Bandgap
- Ca5Bi2(NH)2: 0.94 eV
- C22H14 (P-1): 1.78 eV
- Na2HC3N3O3: 5.06 eV
- BaTeH2(OF2)2: 5.9 eV
- Bi2O2(OH)(NO3): 3.24 eV
- Cs2HgSe2(H2O)2: 2.4 eV